Indium digermanate (E_g = 4.43 eV) is a wide-gap material.

Cd4GeSe6 (E_g = 1.77 eV) is a semiconductor.

SrGeO3 (Pm-3m) is known to have a band gap of about 2.7 eV.

The band gap in Li2BaGeSe4 amounts to approximately 2.4 eV.

The band gap in Ag2BaGeS4 amounts to approximately 2.12 eV.

Na4MgGe2Se6 has a band gap of about 2.53 eV.